By experiment, one obtains for NaBrO3 (P213, at 298 K, by ultrasonic pulse superposition) an elastic constant C11 of 55.8 GPa.

Measurements on KTaO3 (Pm-3m, cubic perovskite) yield an elastic constant C11 of 434.4 GPa.

Measurements on Zn0.74Fe0.18Mg0.08Al2O4 (Fd-3m, doped, normal spinel) yield an elastic constant C11 of 290 GPa.

By experiment, one obtains for Mg2SiO4 (Imma) an elastic constant C11 of 360 GPa.